Laboratory data

Measurements on NiP2 (C2/c, optical absorption edge at room temperature) yield a band gap of 0.73 eV.

Measurements on BaZr0.92Fe0.08O3 (Pm-3m, UV-vis diffuse reflectance) yield a band gap of 3.2 eV.

By experiment, one obtains for Li2ZnGeSe4 (Pc, powder, diffuse reflectance) a band gap of 2.5 eV.

By experiment, one obtains for PtTe2 (P-3m1, monolayer, layered 1T, scanning tunneling spectroscopy) a band gap of 0.5 eV.

Measurements on Nb3O7F (Cmmm, powder, UV-Vis diffuse reflectance) yield a band gap of 3.39 eV.

By experiment, one obtains for Cs2HgSe2 (Pbam, powder, diffuse reflectance) a band gap of 2.9 eV.

Measurements on Ba3Fe2O5Cu2S2 (I4/mmm, powder, diffuse reflectance) yield a band gap of 1.03 eV.

By experiment, one obtains for Te0.3Se0.7 (P3121, film, transmittance and reflectance) a band gap of 1.36 eV.

Measurements on SnI2 (P-3m1, monolayer, layered 2H-PbI2 type (1T) monolayer, scanning tunnelling spectroscopy) yield a band gap of 2.9 eV.

Measurements on GaAs0.992Bi0.008 (F-43m, contactless electroreflectance, 300 K) yield a band gap of 1.36 eV.

By experiment, one obtains for TlHgCl3 (Pnma, optical absorption edge, 292 K) a band gap of 2.74 eV.

Measurements on CuFe0.9486Mn0.0514O2 (R-3m, 3-layer polytype, diffuse reflectance) yield a band gap of 1.26 eV.